Laboratory data

## LaH2 (Fm-3m, film)
Experimental results
unit cell: a = 5.69 Å

## ZrAl2 (P63/mmc, powder, 295 K)
Experimental results
unit cell: a = 5.28 Å, c = 8.75 Å

## CaCoSO (P63mc, powder, 298 K)
Experimental results
unit cell: a = 3.74 Å, c = 11.11 Å

## C9H9NO3S (P-1, 296 K)
Experimental results
unit cell: 10.0 Å³ per atom

## La3TeC2 (P21/m, 290 K)
Experimental results
unit cell: a = 4.36 Å, b = 10.21 Å, c = 7.11 Å

## PbC8N6 (P31m)
Experimental results
unit cell: a = 14.14 Å, c = 4.09 Å, 15.7 Å³ per atom

## CdIn2O4 (Fd-3m)
Experimental results
unit cell: a = 9.17 Å

## Cs2CuCl2.2Br1.8 (I4/mmm, tetragonal layered, 295 K)
Experimental results
unit cell: a = 5.28 Å, c = 16.74 Å

## Ti0.9795Ni0.0205 (P6/mmm)
Experimental results
unit cell: a = 4.62 Å, c = 2.81 Å

## CaGe2O5 (P1)
Experimental results
unit cell: 11.3 Å³ per atom

## CdH12C4Br4N2F4 (Pbca, 100 K)
Experimental results
unit cell: a = 7.66 Å, b = 22.64 Å, c = 7.87 Å, 12.6 Å³ per atom

## Zn0.4Co2.6O4 (Fd-3m, nanostructure)
Experimental results
unit cell: a = 8.08 Å

## CdBiO2I (I4/mmm)
Experimental results
unit cell: a = 3.97 Å, c = 13.24 Å

## ZnS (P63mc, nanostructure, 295 K)
Experimental results
unit cell: a = 3.84 Å

## Au (Fm-3m, 293 K)
Experimental results
unit cell: a = 4.07 Å, 16.9 Å³ per atom

## C7H11Cl2N2 (P-1, 295 K)
Experimental results
unit cell: 10.5 Å³ per atom

## Na4TeO5 (P-1)
Experimental results
unit cell: 11.9 Å³ per atom

## Cs2SnI6 (Fm-3m, nanostructure)
Experimental results
unit cell: a = 11.68 Å

## Tm4CdPt (F-43m, powder)
Experimental results
unit cell: a = 13.43 Å

## C19H16N2O4 (P1, 298 K)
Experimental results
unit cell: 9.5 Å³ per atom

## Cd0.98Ni0.02S (P63mc, nanostructure)
Experimental results
unit cell: a = 4.12 Å, c = 6.73 Å

## Hg2ClO (C2/c)
Experimental results
unit cell: 20.2 Å³ per atom

## MgH1.0F1.0 (P42/mnm, 295 K)
Experimental results
unit cell: a = 4.59 Å, c = 3.04 Å

## U3Si (Pm-3m)
Experimental results
unit cell: a = 4.35 Å, 20.5 Å³ per atom